It takes approximately 1.78 eV to lift an electron across the band gap of Bi4BrI3O4. It takes about 2.6 eV to lift an electron across the band gap of Si6O3H6.